Values from experiment

- Al5Mo (P321): Lattice constant a of the hexagonal high-temperature form of MoAl5 (WAl5 type, 2 formula units per cell; reported in P63, also described in P6322): value (experimental) 4.912 A
- AlPd (Pm-3m, polycrystal, 30 K): Mn-Al nearest-neighbour bond length at 30 K (±0.017 Å) around Mn on the Pd site of B2 AlPd, with nominally half of the Pd replaced by Mn (Al2MnPd): value (experimental) 2.618 A
- CaF2 (Fm-3m, nanostructure): Er-F first-shell bond length around Er3+ on the Ca site in CaF2 with 5 mol% Er (8 F neighbours), shorter than the host's Ca-F bond: value (experimental) 2.26 A
- RuSe2 (Pa-3, nanostructure): In-plane lattice constant a of metastable layered RuSe2, reported as the same for the trigonal prismatic (2H) and octahedral (1T) phases, in nanosheets holding both; annealing at 600 °C turns them into cubic pyrite RuSe2 with a = 5.92 Å: value (experimental) 3.42 A
- CaCuO2 (P4/mmm, film): Out-of-plane lattice constant c of a (001) CaCuO2 film on NdGaO3, under a nominal in-plane biaxial strain of +0.1% (positive is tensile; from the lattice mismatch). This is the nearly unstrained reference for the same work's film on LaAlO3 (-1.8%, c = 3.200 A); bulk c is quoted as 3.181 A: value (experimental) 3.178 A
- GaPO4 (P3121, powder): Lattice constant b at ambient pressure of GaPO4 in the low-cristobalite C2221 form instead of the quartz-type P3121 form; the value for the C2221 phase itself, not a difference: value (experimental) 6.958 A
- CdSe (F-43m, nanostructure): (111) plane spacing of nanocrystalline cubic CdSe with a nominal 1.5% Sn (taken to replace Cd, not Se), up from 3.46 A undoped; 0.5% and 1% Sn gave 3.50 and 3.49 A, so there is no trend with amount, and the X-ray peaks are about 2 degrees wide: value (experimental) 3.49 A
- InN (P63mc, film): Mean Ga-Ga second-neighbour distance with 22.2% of the In in InN replaced by Ga (uncertainty 0.07 A; In-In is 3.52 A in pure InN): value (experimental) 3.31 A
- ZnS (F-43m, film): Se-Zn nearest-neighbour bond length (±0.01 Å) with 32% of the S in ZnS replaced by Se, against 2.45 Å in pure ZnSe: value (experimental) 2.43 A
- LaVO3 (Pnma, film, 295 K): Length of the Pbnm a axis, inclined about 45° to the film plane, under about -0.5% (compressive) biaxial strain in a pseudocubic (001) plane that is Pbnm (110); 5.555 Å in the unstrained bulk: value (experimental) 5.554 A
- FeSe2 (Pnnm, (Pnnm setting): Lattice constant b (Pnnm setting) of marcasite-type FeSe2 compressed by a quasi-hydrostatic (not uniaxial) pressure of 8.1 GPa at room temperature, down from 5.787 A at ambient pressure: value (experimental) 5.667 A
- CaF2 (Fm-3m, powder, 300 K): Ba-F third-shell distance (second fluorine shell) around Ba substituting for Ca in CaF2 with 1 mol% Ba, at 300 K (uncertainty 0.051 A); the host's corresponding Ca-F distance is given as 4.536 A: value (experimental) 4.582 A
- Ti (P63/mmc, film): Bilayer period (one Nb plus one Ti layer) below which Nb/Ti multilayers are crystallographically coherent superlattices stacked on their closest-packed planes; they are bcc (110) when the Nb layer is as thick as the Ti layer or thicker, and hcp (0001) when it is thinner: value (experimental) 30 A
- MoP (P-6m2, powder): Lattice constant c under a quasi-hydrostatic pressure of 60.6 GPa at room temperature, still in the WC-type structure (down from 3.2050 A at ambient pressure): value (experimental) 3.0664 A
- Mn3Ga (P63/mmc, polycrystal, 300 K): Room-temperature lattice constant c of Mn3Ga in the tetragonal D022 (I4/mmm) structure instead of the hexagonal P63/mmc one: value (experimental) 7.098 A
- KBe2BO3F2 (R32, powder, 295 K): Lattice constant a (hexagonal axes) at 9.7 GPa hydrostatic pressure, slightly up from 4.429 A at ambient pressure: value (experimental) 4.436 A